Cu2GeSe3
Gap: 0.78 eV

CeFe2Ge2
Gap: 0 eV

CeCoGe3
Gap: 0 eV

Ce(AgGe)2
Gap: 0 eV

Ag4Ge
Gap: 0 eV

RbGaGeS4
Gap: 3.26 eV

Cu2BaGeS4
Gap: 2.49 eV

GeSbBiTe4
Gap: 0.2 eV

AgInGeSe4
Gap: 1.58 eV

Ta5Ge3
Gap: 0 eV